The forbidden gap in Sr4V2(Se2O7)3 amounts to about 2.66 eV. Ag2SrGeS4's forbidden gap is 1.73 eV. The conduction band of SrTb2S4 lies approximately 2.88 eV above its valence band. How wide is the forbidden gap in SrTiN2? It's approximately 1.63 eV. Cu2SrSiS4 is known to have a forbidden gap of 3.04 eV. With a forbidden gap of about 1.9 eV, SrCdGeSe4 is a semiconductor.